Experimental results

- HfFe2 (Fd-3m, 300 K): Magnitude of the 57Fe magnetic hyperfine field in magnetically ordered HfFe2 at 300 K, on the more populous of the two magnetically inequivalent Fe sites (three of every four Fe atoms); it would be zero without magnetic order: value (lab-measured) 179 kOe
- SrFeO3 (Pm-3m, polycrystal, 5 K): Mean 57Fe magnetic hyperfine field at 5 K on the high-moment (Fe3+-like, 52% of Fe) site when half the Fe in SrFeO3 is replaced by Mn and Fe disproportionates; undoped SrFeO3 has one site with 327 kOe: value (lab-measured) 480 kOe